Reported measurements

BiSe (P-3m1, polycrystal, 773 K): Solid solubility limit of Ag in BiSe at 773 K: the approximate Ag content, in atomic percent of all atoms, of the BiSe phase in equilibrium with AgBiSe2 (four alloys gave 2.0 to 4.9 at%; the site Ag occupies was not determined) | measured | value 3 at% Ag